{"formula": "NiSi (Pnma, film, (Pnma setting, along a): Increase of the lattice constant a (Pnma setting) per unit Ge fraction x on the Si site in NiSi1-xGex; slope of the linear fit a = 5.24 + 0.19x Å from NiSi to NiGe (positive means expansion)", "source": "lab-measured", "value [Å per unit x]": 0.19}